| Compound | E_g (eV) |
|---|---|
| CuYO2 | 3.5 |
| CuAlBrCl3 | 4.39 |
| EuErCuSe3 | 1.79 |
| CuFeO2 | 1.5 |
| CuAlGaO4 | 1.87 |
| Cu3HoS3 | 1.65 |
| UCu5 | 0 |
| Ba3Sc1.5In0.5O5Cu2S2 | 2.8 |
| YbInCu4 | 0 |
| CuCrO2 | 3.2 |